How wide is the band gap in Ba3Sn0.87Bi2.13Se8? It's approximately 0.79 eV.

Cu3PSe4 is a semiconductor with a band gap of about 1.35 eV.

E_g(RbCuZrSe3) = 0.95 eV.

The band gap in KPbBiSe3 amounts to 0.58 eV.